| Compound | Bandgap (eV) |
|---|---|
| cesium tin(IV) chloride | 3.9 |
| CdSnSBr₂ | 2.72 |
| Sn₂SbSe₂I₃ | 1.22 |
| Tl₂Sn₂S₅ | 1.17 |
| cadmium tin phosphide (CdSnP₂) | 1.17 |
| tritin tetroxide (Sn₃O₄) | 2.9 |
| Mn₃Sn | 0 |
| Cs2SnCl2.97Br3.03 | 3.59 |
| Na₂ZnSnS₄ | 3.1 |
| Na₂SrSnS₄ | 3.12 |